The valence and conduction bands of SrCaTa2(NO2)2 are separated by about 2.35 eV. With a band gap of 5.05 eV, trisilicon tetranitride (Si3N4) is an insulator.